Q: What band gap has been measured for Y4AlSiNO8 (P21/c, powder, diffuse reflectance, 295 K)?
A: 4.56 eV.

Q: What band gap has been measured for Cu2GeS1.2Se1.8 (Imm2, quantum-efficiency edge, 295 K)?
A: 1.26 eV.